LaGe2 has no band gap: it is a metal. KCuLa2S6 exhibits a band gap of 2.4 eV. How wide is the band gap in BaLa2Ti3O10? It's around 3.33 eV. LaCoGe3 is a metallic conductor, and has no band gap. AlLa3 has a band gap of 0 eV. It is a metal. La2O3 (E_g = 6.0 eV) is an insulator.